composition	unit cell (experimental)
Mn3Ir0.8Co0.2Si (P213, 10 K)	a = 6.446 Å
MgAl2O4 (Cmcm)	a = 2.79 Å, b = 9.213 Å, c = 9.397 Å
CaSc2O4 (Pnma)	a = 9.453 Å, b = 3.141 Å, c = 11.123 Å, 11.80 Å³ per atom
ZrB2 (P6/mmm, polycrystal, 87.2% dense)	c = 3.517 Å